In the laboratory, Na2RuO3 (C2/c, roughly, from Na₂RuO₃ to NaRuO₃, by charging at constant current, on a powder, for Na) shows an electrode voltage of 2.5 V.
In the laboratory, LiMnO2 (Pmmn, from LiMnO₂ to about Li₀.₅MnO₂, on the first charge, at room temperature, by charging at 45.9 mA/g, on a powder in a composite cathode, for Li) shows an electrode voltage of 3.65 V.
In the laboratory, LiFePO4 (Pnma, for Li) shows an electrode voltage of 3.45 V.